| Compound | E_g (eV) |
|---|---|
| UFe₄P₁₂ | 0.05 |
| LiFeP₂O₇ | 2.58 |